The band gap in BiSeBr amounts to around 1.5 eV. With a band gap of 2.63 eV, ErV₂BiO₈ is a semiconductor. E_g(Li₃Bi) = 0.7 eV. For Bi₂K, the band gap is zero. The valence and conduction bands of PbBi₂Se₄ are separated by 0.32 eV. Mg3Sb1.1Bi0.9 is a narrow-gap material whose band gap is 0.24 eV. The accepted value for the band gap of Bi₂YO₄Cl is 2.5 eV. La0.92Bi1.08S3 is a semiconductor. Its band gap is around 0.98 eV. Going from Ca₄Bi₆O₁₃ to Cs₃Bi₂Cl₉, the band gap rises from 2.82 eV to 3.28 eV.